Values from experiment

## Mn2Ga5 (P4/mbm, powder): Approximate V fraction x in (Mn1-xVx)2Ga5 at which the ordered magnetic moment falls to zero: magnetic order persists from pure Mn2Ga5 up to this x
Measured results
value: 0.8 V fraction of the Mn sites